The band gap is 0.23 eV for ScPdSb, 1.43 eV for Ba₂AsSbSe₅, 0.2 eV for Sb₂Os and 0.52 eV for Eu(CdSb)₂.